| Crystal | Bandgap (eV) |
|---|---|
| Hg7InS6Cl5 | 2.54 |
| BaIn2Se4 | 2.62 |
| CaIn2S4 | 1.98 |
| Ga0.6In1.4Se3 | 2.09 |